The band gap is 6.46 eV for Cs2NaLu0.995Ce0.005Br6, 0 eV for Pb₃Na, 3.83 eV for NaTePO₅ and 1.0 eV for Na₂KSb.